| composition | value [% of Sn sites], measured |
|---|---|
| Nb3Sn (Pm-3n): Solubility limit of Si on the Sn site of Nb3Sn: the approximate largest share of Sn that Si can replace while the A15 structure is kept, in alloys reacted at 1750 C | 50 |